Ca2.5Sr0.5Ti2O7 exhibits a band gap of around 3.9 eV.

Another example is iron(III) titanate, with a band gap of around 2.2 eV.

For Sr0.93La0.07TiO3, the band gap is 3.15 eV.

Rb1.56Ni0.78Ti7.22O16 has a 2.45 eV band gap.

What is the band gap of Ti₂SC? It has none, as it is a metal.

With a band gap of about 2.12 eV, PbHg₃Ti₄O₁₂ is a semiconductor.

How wide is the band gap in Bi0.5Na0.5TiO3? It's approximately 3.3 eV.

TiOsP is a metallic conductor, and has no band gap.

Ti0.2Ta0.8S2 has a band gap of 0 eV. It is a metal.

Ti0.993V0.007O2 is characterized by a band gap of 3.18 eV.